Values from experiment

Task: give the experimental result for ZnV2O6 (C2/m, powder, diffuse reflectance).
Answer: band gap 2.1 eV

Q: What band gap has been measured for Te0.4Se0.6 (P3121, film, transmittance and reflectance)?
A: 1.2 eV.

Task: give the experimental result for MoSe2 (P63/mmc, monolayer, hexagonal monolayer, STS, 5 K).
Answer: band gap 2.2 eV

Q: What band gap has been measured for ZnCd2Se3 (P63mc, photoluminescence, 295 K)?
A: 2.0 eV.

Q: What band gap has been measured for Zn0.95Sb0.05O (P63mc, film, optical transmission, 295 K)?
A: 3.3 eV.

Q: What band gap has been measured for AgIn5S8 (Fd-3m, ellipsometry)?
A: 1.8 eV.

Task: give the experimental result for GaSe (P-6m2, monolayer, scanning tunnelling spectroscopy).
Answer: band gap 3.5 eV

Q: What band gap has been measured for Ga0.995Si0.005Se (P-6m2, film, 8 layers, steady-state photocapacitance and deep-level optical spectroscopy, 20 K)?
A: 2.2 eV.

Q: What band gap has been measured for Te (P3121)?
A: 0.3 eV.

Task: give the experimental result for CaNbNO2 (Pnma).
Answer: band gap 2.0 eV

Q: What band gap has been measured for LaTaO2N (Imma, powder, orthorhombic perovskite, diffuse reflectance spectroscopy)?
A: 1.9 eV.

Task: give the experimental result for In0.3Ga0.7N (P63mc, optical transmission).
Answer: band gap 2.4 eV

Task: give the experimental result for Yb(MgBi)2 (P-3m1, powder, thermal gap from Arrhenius fit of intrinsic resistivity (fit range above room temperature)).
Answer: band gap 0.3 eV

Q: What band gap has been measured for Pb0.6Ge0.4Se (Fm-3m, optical absorption edge, 295 K)?
A: 0.4 eV.

Task: give the experimental result for Sr2GaO3CuSe (P4/nmm, powder, diffuse reflectance).
Answer: band gap 1.9 eV

Q: What band gap has been measured for W0.975Mo0.025S2 (P63/mmc, monolayer, STS, 87 K)?
A: 2.7 eV.

Q: What band gap has been measured for Be0.34Zn0.66Se (F-43m, photoluminescence, 10 K)?
A: 3.6 eV.

Task: give the experimental result for FeSb2 (Pnnm, marcasite, electrical resistivity).
Answer: band gap 0.028 eV

Q: What band gap has been measured for LiInS2 (Pna21, optical transmittance, 295 K)?
A: 3.6 eV.

Q: What band gap has been measured for DyFeO3 (Pnma, nanostructure)?
A: 2.1 eV.

Q: What band gap has been measured for CuPS3 (P42/mnm, UV-vis diffuse reflectance, 298 K)?
A: 2.2 eV.

Q: What band gap has been measured for Cd0.95Zn0.05S (P63mc, optical absorption, 295 K)?
A: 2.4 eV.

Task: give the experimental result for DyVO4 (I41/amd, nanostructure, diffuse reflectance).
Answer: band gap 3.9 eV

Q: What band gap has been measured for Sr2YNbO6 (P21/c, powder, diffuse reflectance)?
A: 3.9 eV.